{"formula": "Sr2RuO4 (I4/mmm, 4 K)", "source": "lab-measured", "elastic constant C12 [GPa]": 128}
{"formula": "Ge (Fd-3m, 300 K)", "source": "lab-measured", "elastic constant C12 [GPa]": 48.3}
{"formula": "EuO (Fm-3m)", "source": "lab-measured", "elastic constant C12 [GPa]": 42}
{"formula": "Fe0.95O (Fm-3m)", "source": "lab-measured", "elastic constant C12 [GPa]": 129}
{"formula": "Fe1.024Ni0.976 (Fm-3m)", "source": "lab-measured", "elastic constant C12 [GPa]": 155}
{"formula": "LiNiPO4 (Pnma, 295 K)", "source": "lab-measured", "elastic constant C12 [GPa]": 71.4}
{"formula": "MgCO3 (R-3c)", "source": "lab-measured", "elastic constant C12 [GPa]": 76}
{"formula": "RbCl (Fm-3m)", "source": "lab-measured", "elastic constant C12 [GPa]": 6.47}
{"formula": "La1.86Sr0.14CuO4 (I4/mmm, tetragonal)", "source": "lab-measured", "elastic constant C12 [GPa]": 64.9}
{"formula": "Ta0.36W0.64 (Im-3m, 298 K)", "source": "lab-measured", "elastic constant C12 [GPa]": 187.1}
{"formula": "Fe1.048Ni2.952 (Fm-3m)", "source": "lab-measured", "elastic constant C12 [GPa]": 144.4}
{"formula": "GaN (P63mc, wurtzite, 303 K)", "source": "lab-measured", "elastic constant C12 [GPa]": 129.2}
{"formula": "Fe0.71Ni0.29 (Fm-3m)", "source": "lab-measured", "elastic constant C12 [GPa]": 91.57}
{"formula": "Fe0.225Ni0.775 (Fm-3m, 4 K)", "source": "lab-measured", "elastic constant C12 [GPa]": 151.2}
{"formula": "BaSO4 (Pnma)", "source": "lab-measured", "elastic constant C12 [GPa]": 51.32}
{"formula": "InPS4 (I-4)", "source": "lab-measured", "elastic constant C12 [GPa]": 9.02}